Ti2In5
Band gap: 0 eV

Ba4In8Sb16
Band gap: 0.1 eV